What is the band gap of Y2O2Bi? It has none, as it is a metal. The band gap in C4H8N2O3 amounts to about 4.95 eV.